composition	unit cell (measured)
YCo3B2 (P6/mmm, polycrystal)	a = 5.033 Å, c = 3.037 Å
Cs3GaF6 (Fm-3m)	a = 9.448 Å, 21.08 Å³ per atom
KNO3 (Cmc21, 293 K)	a = 10.825 Å, b = 18.351 Å, c = 6.435 Å, 15.98 Å³ per atom
Zr2Al3C4 (P63/mmc, film)	c = 22.2 Å
Y2.28Nb1.72O6.91 (Fd-3m, 298 K)	a = 10.328 Å
Ti0.15Hf0.42Zr0.36Nb0.05V0.02 (P63/mmc, HCP solid solution)	a = 3.202 Å, c = 5.132 Å
SrRh2B2 (Fddd)	a = 5.989 Å
Cs2TlCl5 (Pnma)	a = 9.337 Å, b = 7.493 Å, c = 14.861 Å, 32.49 Å³ per atom
AlPH7C2NO5 (P21/c, 293 K)	8.56 Å³ per atom
C3S8 (P-1)	20.98 Å³ per atom
NaBH8O7 (P-1)	8.69 Å³ per atom
BaPrMn2O6 (Pm-3m, 295 K)	a = 3.893 Å
TiMnO3 (R-3)	a = 5.139 Å, c = 14.286 Å, 10.89 Å³ per atom
HgH2BrN (Pmma)	a = 6.761 Å
Sr2CrTaO6 (Fm-3m, powder, 295 K)	a = 7.883 Å
Mn1.9Fe1.1Sn (P63/mmc)	a = 5.562 Å, c = 4.446 Å
Ba3BiIr2O9 (C2/c)	15.04 Å³ per atom
EuZnGeS4 (Fddd, 296 K)	a = 12.234 Å, b = 20.398 Å, c = 20.682 Å
KSmS2 (R-3m)	a = 4.117 Å
K0.4Rb1.6PdC2 (P-3m1, 295 K)	a = 5.319 Å, c = 5.29 Å
C10H10AuN2S8 (P-1, 150 K)	a = 7.506 Å, b = 7.918 Å, c = 15.184 Å
FeSb2O4 (P42/mbc)	a = 8.59 Å, c = 5.913 Å, 15.58 Å³ per atom
MoB (Cmcm)	a = 3.142 Å, b = 8.496 Å, c = 3.072 Å
TiAu (Pmma, orthorhombic Pmma, 5 K)	a = 4.622 Å, b = 2.914 Å, c = 4.897 Å
C8H4NO (P21/c, 296 K)	10.12 Å³ per atom
AgCN6H3 (C2/c, 233 K)	10.99 Å³ per atom
Co1.96Mn1.03Sn1.01 (Fm-3m)	a = 5.987 Å
LiSc(GeO3)2 (P21/c)	a = 10 Å, b = 9.104 Å, c = 5.461 Å
Mn(NH3)6Cl2 (Fm-3m, powder, 295 K)	a = 10.26 Å
BiTaO4 (P-1, powder)	a = 7.663 Å, b = 5.588 Å, c = 7.787 Å
C6H2NS (P-1, 150 K)	12.47 Å³ per atom
H2C4S5 (Pnma, 293 K)	a = 13.015 Å, b = 9.193 Å, c = 6.151 Å, 16.72 Å³ per atom